URhGa (P-62m, at 2 K, by SQUID magnetometry, on a single crystal) | experimental | magnetic order ferromagnetic
YbRhSn (P-62m, by magnetic susceptibility and specific heat) | experimental | magnetic order antiferromagnetic
Na2Cu2Si4H4O13 (P-1, with a singlet ground state, at a low temperature, by magnetic susceptibility and specific heat) | experimental | magnetic order none
TbPdBi (F-43m, half-Heusler (MgAgAs type)) | experimental | magnetic order antiferromagnetic
SrTiCu4P4O17 (P4212, powder, tetragonal square-cupola structure) | experimental | magnetic order antiferromagnetic
TbNi10Si2 (P4/nmm, of the Tb moments, k = (0, 0, 1/2), at 1.6 K, by neutron diffraction, on a powder, for Tb) | experimental | magnetic order antiferromagnetic
RbFeF4 (Pbcm) | experimental | magnetic order antiferromagnetic
CeCo2Si2 (I4/mmm, a temperature-independent paramagnet) | experimental | magnetic order none
Ce2Pd2Pb (P4/mbm, at low temperature) | experimental | magnetic order antiferromagnetic
CaMnO3 (Pnma, orthorhombic distorted perovskite) | experimental | magnetic order antiferromagnetic
TbPdAl (P-62m, by neutron diffraction, at low temperature) | experimental | magnetic order antiferromagnetic
Ca3Mn1.95Ru0.05O7 (Cmc21, orthorhombic n=2 Ruddlesden-Popper, Bb21m, 10 K) | experimental | magnetic order antiferromagnetic
UMnO4 (Imma, of the Mn moments, at low temperature, for Mn) | experimental | magnetic order antiferromagnetic
ZnMn2O4 (I41/amd, two-dimensional, with k = (0.526, 1, 0), down to 0.3 K, by neutron diffraction, on a single crystal and a powder) | experimental | magnetic order antiferromagnetic
CuInNd (P-62m, by magnetic susceptibility) | experimental | magnetic order antiferromagnetic
V2O3 (Ia-3, powder, cubic bixbyite, 4 K) | experimental | magnetic order antiferromagnetic
CeMgGa (P-62m) | experimental | magnetic order antiferromagnetic
MnSn2 (I4/mcm, by magnetic and transport measurements) | experimental | magnetic order antiferromagnetic
CoNb4Se8 (P63/mmc, 2x2 ordered Co-intercalated 2H-NbSe2, 5.6 K) | experimental | magnetic order antiferromagnetic
FeGa5U (P4/mmm) | experimental | magnetic order none
NdPdBi (F-43m, down to 1.7 K, by magnetic susceptibility, on a polycrystal) | experimental | magnetic order antiferromagnetic
YbNbO4 (C2/c, down to 0.3 K, by muon-spin relaxation) | experimental | magnetic order none
Mn(AsO3)2 (P-31m, incommensurate, with k = (0.055, 0.389, 0.136), by neutron diffraction, on a powder, at low temperature) | experimental | magnetic order antiferromagnetic
FeNd4OS6 (P63mc, down to 2 K, by magnetisation measurements, on a single crystal) | experimental | magnetic order none